{"formula": "KAuCl4 (P21/c)", "source": "lab-measured", "formation enthalpy [kJ/mol]": -609}
{"formula": "MgCu2 (Fd-3m)", "source": "lab-measured", "formation enthalpy [kJ/mol]": -33.55}
{"formula": "YbClO (R-3m, powder, 298 K)", "source": "lab-measured", "formation enthalpy [kJ/mol]": -954.6}
{"formula": "Co2Si (Pnma, powder, 298 K)", "source": "lab-measured", "formation enthalpy [kJ/mol]": -123}
{"formula": "ThSiO4 (I41/amd, powder, 298 K)", "source": "lab-measured", "formation enthalpy [kJ/mol]": -2144}
{"formula": "CaMg(SiO3)2 (C2/c, powder, 298.15 K)", "source": "lab-measured", "formation enthalpy [kJ/mol]": -3202}
{"formula": "Cd3As2 (I41/acd, 298 K)", "source": "lab-measured", "formation enthalpy [kJ/mol]": -39}
{"formula": "K2S5 (P212121, at 298 K, from a table of recommended values)", "source": "lab-measured", "formation enthalpy [kJ/mol]": -469}